Band gap
- YCrB4: 0.2 eV
- KYGeS4: 3.15 eV
- Y4O4Se2.83: 1.28 eV
- YP: 1.0 eV
- YVO3: 1.7 eV
- Y2O2S: 4.7 eV
- Cu3YTe3: 0.72 eV
- Y2PdGe3: 0 eV
- Sr2YTaO6: 4.7 eV
- Y2S3: 2.58 eV